Measurements on Li3TaO4 (Fm-3m) yield a band gap of 4.65 eV. By experiment, one obtains for Ba3In2O5Cu2S0.5Se1.5 (I4/mmm, diffuse reflectance) a band gap of 1.44 eV. Measurements on SnWO4 (Pnna, film, orthorhombic alpha, spectroscopic ellipsometry) yield a band gap of 1.74 eV. Measurements on InP0.976Bi0.024 (F-43m, optical absorption edge, 300 K) yield a band gap of 1.23 eV. By experiment, one obtains for BaF2 (Fm-3m, probably a direct gap, at 298 K, by two-photon absorption) a band gap of 10.6 eV. By experiment, one obtains for Co(IO3)2 (P21, powder, optical absorption edge) a band gap of 3.7 eV. By experiment, one obtains for LiTaO3 (R3c, optical absorption edge) a band gap of 4.64 eV. Measurements on NiO (Fm-3m, film, optical transmission) yield a band gap of 3.69 eV. By experiment, one obtains for Bi1.08Sn0.02Sb0.9Te2S (R-3m, doped, tetradymite, rhombohedral, temperature-dependent resistivity) a band gap of 0.33 eV. By experiment, one obtains for SbSeI (Pnma, film, orthorhombic, UV-vis transmission spectroscopy) a band gap of 1.67 eV. By experiment, one obtains for WO3 (P21/c, nanostructure, UV-vis spectroscopy) a band gap of 2.72 eV. By experiment, one obtains for TlDyP2Se6 (P21, powder, diffuse reflectance) a band gap of 2.03 eV.